Cs2Te has a forbidden gap of 3.3 eV.

The forbidden gap in MgTe amounts to 3.5 eV.

PbGd2Te4 is a narrow-gap material whose forbidden gap is approximately 0.46 eV.

Ca2CdTeO6's forbidden gap is around 3.9 eV.

YbTe possesses a forbidden gap of approximately 1.8 eV.

SiSbTe3 is a semiconductor whose forbidden gap is approximately 0.6 eV.

What is the forbidden gap of Pd1.5Te2? It has none, as it is a metal.

Take the forbidden gap of Te2P2O9 to be 4.3 eV.

GaSe0.7Te0.3 has a wider forbidden gap (1.79 eV) than CuIn5Te8 (0.94 eV).